Na2ZnSnS4
Band gap: 3.1 eV

Na2ZnSn2S6
Band gap: 2.71 eV

Ge0.946Sn0.054
Band gap: 0.61 eV

CoSn
Band gap: 0 eV

Cs2SnCl2.35Br3.65
Band gap: 3.4 eV

Sr2SnSe3F2
Band gap: 2.24 eV